| Crystal | Band gap (eV) |
|---|---|
| Ce7Rh3 | 0 |
| RhSi3Th | 0 |
| rhodium sesquisulfide | 0.8 |
| Rh2O3 (I) | 1.4 |
| PrRh2Si2 | 0 |
| BiRhO3 | 1.3 |